| Compound | E_g (eV) |
|---|---|
| La₂Sb | 0 |
| RuSb₂Te | 1.2 |